| compound | value [1e9 dyne/cm2], measured |
|---|---|
| RbBr (Fm-3m): Pressure at which RbBr transforms from the rocksalt to the CsCl-type structure (1e9 dyne/cm2 is 1 kbar, or 0.1 GPa) | 4.51 |